[measured] NaLa(RuO3)2 (Pnma, 300 K): unit cell = a = 5.5 Å, b = 7.783 Å, c = 5.513 Å
[measured] Si2Pb3O7 (R-3c): unit cell = a = 10.126 Å, c = 38.678 Å, 15.90 Å³ per atom